What is the bandgap of TaReSi? It has none, as it is a metal.

Ta3Si is a metallic conductor, and has no bandgap.

The accepted value for the bandgap of TbTaO4 is approximately 4.0 eV.

TaSe2 is a metallic conductor, and has no bandgap.

SmTaO4 is characterized by a bandgap of 3.68 eV.

Rb3Ta2AsS11 is a semiconductor. Its bandgap is around 2.21 eV.